What is the band gap of MnCdTe2? It is about 2.1 eV. The band gap of indium(II) telluride (InTe) is 0.22 eV.